Reported measurements

formula & method & value [at.% Zn] \\
\hline
V (Im-3m, 943 K): Solid solubility limit of Zn in bcc V at 670 °C (the most Zn that dissolves at equilibrium; it rises with temperature) & experiment & 2.6 \\
Al3Ni2 (P-3m1, 613 K): Equilibrium solubility limit of Zn in Al3Ni2 at 340 °C, approximate, as atomic % of all atoms (a solubility, not an enthalpy) & experiment & 2 \\
Al2Cu (I4/mcm): Zn content dissolved in theta-Al2Cu (percent of all atoms) in equilibrium at 400 °C with an fcc Al solid solution holding 35.4 at.% Zn; the highest Zn uptake measured in the study, at a phase composition of 65.8 at.% Al and 31.5 at.% Cu & experiment & 2.7 \\
Zr (P63/mmc, 998 K): Maximum solubility of Zn in hcp alpha-Zr, reached at 725 °C next to bcc beta-Zr(Zn), in atomic percent Zn (±0.3) & experiment & 2.36 \\
Al8Mo3 (C2/m): Solubility limit of Zn in Mo3Al8: the greatest Zn content, in at.% of all atoms, that the phase dissolves in the 450 °C isothermal section of Al-Mo-Zn (the review's text also gives the anneal as 460 °C). It is a measured equilibrium limit, not an energy, and the site Zn takes is not stated & experiment & 13.5 \\